SrSn0.8Al0.2O3 has a band gap of around 4.0 eV. Take the band gap of SrZn2P2 to be approximately 1.7 eV. The accepted value for the band gap of Sr2CoGe2S6O is 2.77 eV. Sr3Ge2O4Se3 is a semiconductor. Its band gap is 2.96 eV.